ThNiAsN has a band gap of 0 eV. It is a metal.

For ThP, the band gap is zero.

What is the band gap of Th2C3? It has none, as it is a metal.

Ir5Th has a band gap of 0 eV. It is a metal.

ThIr is a metallic conductor, and has no band gap.

ThTl3 has no band gap: it is a metal.

The accepted value for the band gap of ThO2 is around 5.75 eV.

Consider ThSeO, which has a band gap of approximately 1.65 eV.

The band gap in Th3N4 amounts to 1.7 eV.

ThAl3 has no band gap: it is a metal.